- AgVO3 (C2/c, powder): unit cell (lab-measured) a = 10.45 Å, b = 9.926 Å, c = 5.526 Å
- LuSiAg (P-62m): unit cell (lab-measured) a = 6.923 Å, c = 4.11 Å
- ErI3 (R-3, powder): unit cell (lab-measured) a = 7.451 Å
- Ba2MnTeO6 (Fm-3m, 2 K): unit cell (lab-measured) a = 8.207 Å, 13.82 Å³ per atom
- BiPd (Cmc21): unit cell (lab-measured) a = 8.707 Å, b = 7.203 Å, c = 10.662 Å, 20.90 Å³ per atom
- Ni2P2O7 (P21/c): unit cell (lab-measured) 10.71 Å³ per atom
- Cu3SbSe4 (I-42m, polycrystal): unit cell (lab-measured) a = 5.658 Å, c = 11.258 Å
- NdOF (Fm-3m, 298 K): unit cell (lab-measured) a = 5.631 Å
- EuNi5P3 (Cmcm): unit cell (lab-measured) a = 3.599 Å, b = 11.737 Å, c = 11.523 Å
- C24H27O2Si (P-1, 90 K): unit cell (lab-measured) 9.46 Å³ per atom
- Ba0.78K0.22Fe2As2 (Fmmm, 1.7 K): unit cell (lab-measured) a = 5.571 Å, b = 5.546 Å, c = 13.08 Å
- Ce0.85Nd0.15O1.925 (Fm-3m, 293 K): unit cell (lab-measured) a = 5.441 Å